{"formula": "GaAgS2 (I-42d, 4.2 K): EPR g-factor along c (±0.02) of a dilute Cr2+ ion (spin 2) in AgGaS2 at 4.2 K, for the tetragonal centre that the authors assign to Cr on the Ag site with no charge compensator nearby; crystal grown from a melt with 0.01 Cr per formula unit", "source": "lab-measured", "value [dimensionless]": 1.96}
{"formula": "ZrB12 (Fm-3m, 300 K): Isothermal mode Grüneisen parameter, B0 dln(omega)/dP with B0 = 234 GPa, of the main acoustic-phonon (Zr vibration) peak near 140 cm-1, from its overtone near 280 cm-1 in the two-phonon Raman spectrum, under pressure up to 4 GPa (not biaxial strain) at 300 K; positive means the phonon stiffens on compression; uncertainty 0.1", "source": "lab-measured", "value [dimensionless]": 1.4}
{"formula": "Sn3N4 (Fd-3m, powder): Pressure derivative K0' = dK/dP of the bulk modulus of spinel Sn3N4, from a third-order Birch-Murnaghan fit (K0 = 191.8 GPa) to cell volume against quasi-hydrostatic pressure up to about 80 GPa; positive means the crystal stiffens as it is compressed", "source": "lab-measured", "value [dimensionless]": 3.97}
{"formula": "Mo3Os (Pm-3n): Bragg-Williams long-range order parameter S of Mo3Os after an ordering anneal of 6 days at 1050 °C, a measure of the remaining Os-on-Mo and Mo-on-Os antisite pairs (S = 1 means no antisites, S = 0 a random arrangement; 0.87 corresponds to Os on about 3.3% of the Mo sites)", "source": "lab-measured", "value [dimensionless]": 0.87}